Table 5. Band gap of some solids
Material	Eg (eV)
samarium(III) oxide (Sm2O3)	5.0
cadmium orthogermanate (Cd2GeO4)	3.15
erbium orthochromite	3.28
zinc monoxide (ZnO)	3.35